UAsS has a bandgap of 0 eV. It is a metal. UAl2 is metallic, so its bandgap is 0 eV. U3Au3Sn4 has a bandgap of 0 eV. It is a metal. UO3's bandgap is 2.3 eV. The bandgap in U3F12(H2O) amounts to about 3.8 eV. The bandgap of UAgCu4 is 0 eV, as it is metallic. USn3 has a bandgap of 0 eV. It is a metal. The bandgap in LaTmS3 amounts to 1.6 eV. Tm2S3 possesses a bandgap of about 2.43 eV. TmTe is a narrow-gap material with a bandgap of 0.3 eV.